For LaZnPO, the band gap is around 1.5 eV. The band gap of Cs2WO1.3Cl4.7 is around 1.35 eV. CuNb₃O₈ is characterized by a band gap of around 1.3 eV. NdCrO₃ is known to have a band gap of 3.1 eV. With a band gap of about 3.1 eV, RbMoO₃(IO₃) is a wide-gap material. The conduction band of BaTeO₃ (P21/m) lies around 3.7 eV above its valence band. The band gap of Na₂Nb₄O₁₁ is around 3.6 eV. With a band gap of around 0.88 eV, NbO₂ is a semiconductor. Consider YNbO₄, which has a band gap of 4.4 eV. VAl(TeO₄)₂ has a 2.9 eV band gap.